CeRhSn₂ is a metallic conductor, and has no bandgap. Mo0.8Rh0.2 is a metallic conductor, and has no bandgap. For Pb₂Rh, the bandgap is zero. GdRh₃C is a metal, with no bandgap. LaRh₂ has a bandgap of 0 eV. It is a metal. PdRhO₂ is a metal ($E_g$ = 0 eV).